Be0.6Zn0.4O (Eg = 5.01 eV) is an insulator. How wide is the forbidden gap in Ca₂CuO₂Cl₂? It's 2.04 eV. Take the forbidden gap of MgNb₂O₆ to be 4.2 eV. The conduction band of Ba₂InO₃F lies about 4.28 eV above its valence band. It takes about 3.35 eV to lift an electron across the forbidden gap of Cd₂Ta₂O₇. The conduction band of BiGaTeO₆ lies 3.49 eV above its valence band. For AgIO₃, the forbidden gap is 3.4 eV. For AlSnBO₄, Eg = 3.73 eV. Consider Cs₂LiVO₄, which has a forbidden gap of 3.7 eV. Another example is Ag₂Mo₃Te₃O₁₆, with a forbidden gap of 2.85 eV.